{"formula": "Te (P3121)", "source": "experimental", "elastic constant C14 [GPa]": 12}
{"formula": "LiNbO3 (R3c, trigonal ferroelectric, point group 3m, 298 K)", "source": "experimental", "elastic constant C14 [GPa]": 8.6}
{"formula": "SiO2 (P3221, 303 K)", "source": "experimental", "elastic constant C14 [GPa]": -18.02}